- TiO2 (I41/amd, at 589 nm, in the basal plane): refractive index (experimental) 2.56
- MgH2 (P42/mnm, film, 124 nm, at 589.3 nm): refractive index (experimental) 1.94